BaF2 has a band gap of 10.59 eV. Ba2SnS3F2 (Eg = 3.21 eV) is a wide-gap material. What is the band gap of BaBrF? It is 8.3 eV. CeSF is known to have a band gap of 2.08 eV.